Band gap
- Na₂H₃C₃N₃O₄: 5.06 eV
- Li0.2Na0.8AsSe2: 1.57 eV
- Na₆CdS₄: 2.92 eV
- NaRhO₂: 1.8 eV
- sodium nitrite (NaNO₂): 3.14 eV
- Na₈Pb₂(Ge₂S₆)₂: 2.43 eV